SmHfO2N is a semiconductor. Its band gap is 2.85 eV.

Vanadium(III) nitride has no band gap: it is a metal.

The band gap is 2.8 eV in zinc nitride fluoride, against 1.8 eV in hafnium(IV) nitride.

Ni3CuN has no band gap: it is a metal.

Dibarium nitride has a band gap of 0 eV. It is a metal.

BaYSi4N7 is a wide-gap material. Its band gap is about 4.9 eV.

E_g(trimagnesium dinitride) = 2.8 eV.

Lutetium mononitride is a semiconductor. Its band gap is 1.6 eV.

How wide is the band gap in BaNbO2N? It's approximately 1.7 eV.